The valence and conduction bands of CsPbBr0.9Cl2.1 are separated by 2.72 eV. The band gap of Sr0.25Pb1.75GeSe4 is around 1.45 eV. PbFe2Te4 is a semiconductor whose band gap is about 0.55 eV. For PbBr2, the band gap is 4.23 eV. Going from Pb0.6Ge0.4Se to Ag7PbP3S12, the band gap rises from 0.4 eV to 2.09 eV.